Band gap
- KHgSb: 0.2 eV
- CeSbSe2O: 0.6 eV